Strontium hexaboride (SrB6) ($E_g$ = 1.0 eV) is a semiconductor. For Sr3.00N0.92O0.060Sb1.00, the energy gap is about 1.15 eV.